Take the bandgap of Lu₃NbO₇ to be around 3.8 eV.

Eg(thulium oxide (Tm₂O₃)) = 5.4 eV.

The accepted value for the bandgap of SrCaTa₂(NO₂)₂ is 2.35 eV.

Going from LaGaS₂O to lutetium gallium garnet, the bandgap rises from 3.0 eV to 5.53 eV.

Sr(SbO₃)₂ has a 5.0 eV bandgap.

The valence and conduction bands of lanthanum vanadite (LaVO₃) are separated by approximately 1.1 eV.

The valence and conduction bands of bismuth silicon oxide are separated by 3.25 eV.

Ca₃Al₂Ge₃O₁₂ is known to have a bandgap of 6.0 eV.

What is the bandgap of Rh₂O₃ (I)? It is approximately 1.4 eV.